P2Pd3S8 possesses a gap of about 2.12 eV. La(OH)SO4 is known to have a gap of approximately 5.18 eV. SrTb2S4 possesses a gap of 2.88 eV. Bi2Te1.584S1.416 exhibits a gap of 0.2 eV.